| Material | E_g (eV) |
|---|---|
| Eu(MgBi)2 | 0.3 |
| europium iron arsenide | 0 |
| EuFBiS2 | 0 |
| K2EuGeSe5 | 1.84 |
| Eu2CuO4 | 1.7 |
| EuErCuSe3 | 1.79 |
| EuCuBi | 0 |
| EuPt4Ge12 | 0 |
| EuNiGe3 | 0 |
| cesium europium trichloride (CsEuCl3) | 2.91 |